Some typical values of the band-gap energy are 4.24 eV for C16H22Cl6F2N2Sn, 2.24 eV for Sr2SnSe3F2, 6.36 eV for KSrCO3F, 13.7 eV for LiF, 4.05 eV for Bi7O5F11 and 3.36 eV for Sr2TiO3F2.